Table 8. Forbidden gap of some solids
Material	E_g (eV)
La5Ti2AgS5O7	2.2
Y4Ti(SeO)4	0.32
Fe2TiO5	2.2
Ti0.995Cu0.005O2	3.17